The band gap of V₃As is 0 eV, as it is metallic. Vanadium(IV) carbide is a metal (Eg = 0 eV). V₃Ni is metallic, so its band gap is 0 eV. The band gap of V₃N is 0 eV, as it is metallic. For vanadyl molybdate, Eg = 1.6 eV. Zinc metavanadate possesses a band gap of 2.09 eV. Thallium vanadium sulfide (Tl₃VS₄) has a band gap of 1.8 eV. The band gap of VTa₃S₆ is 0 eV, as it is metallic. What is the band gap of GaV? It has none, as it is a metal. Take the band gap of thulium orthovanadate (TmVO₄) to be around 3.7 eV.